Nb3Sn2 is a metal (E_g = 0 eV). The band gap is 3.25 eV in BaZnSnS4, against 0.92 eV in Cu4SnS4. The accepted value for the band gap of MgSnN2 is 2.3 eV. The band gap of Si0.096Ge0.882Sn0.022 is 0.74 eV. Going from SnSe0.8Te0.2 to SnSe0.67S0.3I0.03, the band gap rises from 0.6 eV to 0.97 eV. Cu2CdSnSe4 has a wider band gap (0.94 eV) than Tl2SnTe5 (0.25 eV). SnC2(SN)2 is a wide-gap material whose band gap is 3.37 eV.